Laboratory data

Mo2C (Pbcn, polycrystal) | experimental | transverse speed of sound 3.9 km/s
NaAl(SiO3)2 (C2/c) | experimental | transverse speed of sound 5 km/s